NdNiO3 exhibits a band gap of 0.2 eV. YIG is a semiconductor. Its band gap is around 2.8 eV. For lanthanum tantalum oxynitride (LaTaON2), the band gap is 2.0 eV. Strontium magnesium molybdenum oxide has a band gap of 2.7 eV.